Reported measurements

- SrGeO3 (Pm-3m, powder): Zero-pressure bulk modulus K0 of cubic perovskite SrGeO3, from an equation-of-state fit to the cell volume measured under compression (volume falls as pressure rises; uncertainty 3 GPa): value (measured) 194 GPa
- Cr2HgS4 (Fd-3m, 295 K): Quasi-hydrostatic pressure at which cubic Fd-3m HgCr2S4 transforms (first order, reversibly) to a tetragonal I41/amd phase with CrS6 octahedra flattened along c, by X-ray diffraction at room temperature: value (measured) 20 GPa
- Bi2Se3 (R-3m, powder): Zero-pressure bulk modulus B0 = -V dP/dV describing the shrinkage of the rhombohedral cell under hydrostatic pressure up to about 10 GPa, from a Birch-Murnaghan fit with B0' = 2.9 (uncertainty 8 GPa), room temperature: value (measured) 53 GPa
- HBr (Cmc21, 295 K): Pressure at which the hydrogen bonds of ordered Cmc2_1 HBr (phase III) become symmetric, giving phase IV, on compression at room temperature (applied pressure, not biaxial strain; positive is compressive): value (measured) 39 GPa
- Al (Fm-3m): Pressure at which the hcp phase first appears when fcc Al is compressed statically (onset of the fcc to hcp transition; the two phases coexist from 198 to 240 GPa, and fcc alone is seen below): value (measured) 198 GPa
- Si3N4 (P63/m): Tensile stress along the c axis [0001] at which a beta-Si3N4 single crystal fractures at room temperature (approximate; peak surface stress in microcantilever bending, tension positive): value (measured) 20 GPa
- AlAs (F-43m): Equilibrium pressure of the first-order transition of AlAs from zinc blende to the NiAs structure (±5 GPa; reversible with large hysteresis; NiAs type is stable above it): value (measured) 7 GPa
- BeS (F-43m, powder): Volume compression of zinc-blende BeS under pressure at room temperature, given as the zero-pressure bulk modulus B0 = -V dP/dV (positive: volume shrinks as pressure rises), ±2 GPa, from a Birch fit with B0' = 3.5: value (measured) 105 GPa